Silicon triboride's bandgap is about 2.0 eV. The bandgap in beryllium aluminium silicate (Be₃Al₂Si₆O₁₈) amounts to 8.9 eV. PrCu₂Si₂ is a metal ($E_g$ = 0 eV). Dinickel silicide (Ni₂Si) has no bandgap: it is a metal.